When BaTiO3 (Pm-3m, by way of vacancies, from 466 to 1,273 K, from measured and published diffusion coefficients, for O) is measured, the migration barrier is 0.7 eV. When MgCr2O4 (Fd-3m, at a high temperature, for Mg) is measured, the migration barrier is 0.62 eV. Researchers measured LiSi2N3 (Cmc21, of conduction, which may include making defects, for Li) and found that its migration barrier is 0.663 eV.